The valence and conduction bands of MgTe are separated by about 3.5 eV.

What is the band gap of EuGa2Te4? It is 1.1 eV.